formula, source, standard entropy [J/(mol K)]
"SiO2 (P3121, 298.15 K)", measured, 41.49
"BaH4(BrO)2 (C2/c, 295 K)", measured, 226